Cd4GeSe6's forbidden gap is approximately 1.77 eV.

CdCNi3 has no forbidden gap: it is a metal.

For Na6CdS4, the forbidden gap is around 2.92 eV.

Take the forbidden gap of ZnCd3O4 to be about 2.8 eV.

Cd4SiSe6 is known to have a forbidden gap of approximately 1.95 eV.

The forbidden gap in cadmium dibromide amounts to about 4.5 eV.

How wide is the forbidden gap in cadmium tellurite (CdTeO3)? It's 3.9 eV.

The forbidden gap in Cu3Cd2In3S8 amounts to 1.43 eV.

The forbidden gap is 3.5 eV in cadmium iodide (CdI2), against 0.16 eV in Cd0.2595Hg0.7405Te.